With a band gap of around 1.51 eV, Tl4Sn5S12 is a semiconductor. Tl2GeS3's band gap is approximately 2.3 eV. Tl4SiS4 (E_g = 2.2 eV) is a semiconductor. Going from TlDyP2Se6 to Tl2TeBr6, the band gap rises from 2.03 eV to 2.06 eV. Thallium monobromide (TlBr) is a semiconductor with a band gap of 2.68 eV.